| Material | Eg (eV) |
|---|---|
| SrZn2P2 | 1.7 |
| SrCdSnSe4 | 1.54 |